NaBiMo1.5W0.5O8 (Eg = 3.13 eV) is a wide-gap material.

NaSn0.5Fe0.5S2 is a semiconductor. Its bandgap is 1.5 eV.